Laboratory data

compound & method & highest zone-centre phonon [cm⁻¹] \\
\hline
EuAsO4 (I41/amd) & experiment & 882 \\
InAs0.645Sb0.355 (F-43m, zincblende alloy, 300 K) & experiment & 211 \\
GeTe (R3m, film, 2.1 nm) & experiment & 145 \\
BaTi2O5 (C2) & experiment & 882 \\
Sr3Ir2O7 (Ccce) & experiment & 639 \\
Cs2PtF6 (P-3m1) & experiment & 591 \\
Au2P3 (C2/m, film, monoclinic, 300 K) & experiment & 483 \\
CuGeO3 (Pmma) & experiment & 879 \\